Reported measurements

formula	value (measured) [at.%]
Ti3Sn (P63/mmc, 1173 K): Solubility limit of Ta in Ti3Sn at 1173 K, as a percentage of all atoms (the dissolved Ta sits mainly on Ti sites, not Sn sites)	9.3
VSi2 (P6422, 723 K): Maximum equilibrium solubility of Zn in hexagonal (C40) VSi2 at 450 °C, as atomic percent of all atoms, from the measured Si-V-Zn isothermal section (a solubility limit, not an energy; the site that Zn occupies is not stated)	1
TiAl2 (I41/amd, polycrystal): Solubility limit of Ge in TiAl2 at 1000 °C on the Al-rich side, in equilibrium with TiAl3 and Ti5Ge3, as Ge's share of all atoms (a second alloy gave 0.83 at.%)	1
Ti2Cu (I4/mmm, polycrystal, 1173 K): Ni dissolved in Ti2Cu (replacing Cu) when saturated against NiTi and CuTi at 900 °C, as Ni's share of all atoms in the phase (with 66.76 at.% Ti and 28.07 at.% Cu)	5.17
TaSi2 (P6222, polycrystal): Maximum solubility of Co in TaSi2 in equilibrium with Co silicides at 1100 °C, as a percentage of all atoms (electron microprobe; the site that Co takes was not determined)	1.7
TiCu (P4/nmm): Approximate solid solubility limit of Fe in tetragonal gamma-TiCu, in atomic percent Fe, from TiCu(1-x)Fe(x) alloys with Fe replacing Cu; at x = 0.1 and 0.2 a cubic CsCl-type phase coexists with gamma-TiCu	1
Co2B (I4/mcm, 1073 K): Solubility limit of V substituting for Co in tetragonal Co2B at 800 °C, in atomic percent V; dissolving V increases both a and c and lowers c/a (sizes of these changes not given)	8
Al3Pd2 (P-3m1): Ru solubility limit in Al3Pd2: greatest Ru content, as a share of all atoms, that the phase dissolves in the 790 and 900 °C isothermal sections of Al-Pd-Ru; the site Ru takes is not stated	2
Al2Cu (I4/mcm): Upper bound on the solid solubility of Ir in theta-Al2Cu: the phase dissolves less than this amount of Ir, in atomic percent, in an experimental study of the Al-Cu-Ir phase diagram (a limit, not a measured content)	0.5
Al2Ru (Fddd): Solubility limit of Pd in Al2Ru: the most Pd that dissolves, in percent of all atoms, from Al-Pd-Ru isothermal sections at 1000 and 1100 °C (whether Pd replaces Al or Ru is not stated)	1
Ba (Im-3m): Solid solubility limit of La in bcc Ba metal (approximate, in atomic percent La), from the experimental Ba-La phase diagram; temperature not stated	0.2
FeSi2 (P4/mmm, polycrystal): Upper bound on the solid solubility of Ag in tetragonal alpha-FeSi2 (Fe-deficient, Fe2Si5): less than 0.2 at.% dissolves in slowly solidified alloys with up to 1.0 at.% Ag added, the excess freezing out as a eutectic with Si. A limit, not a measured concentration; the site of Ag was not stated	0.2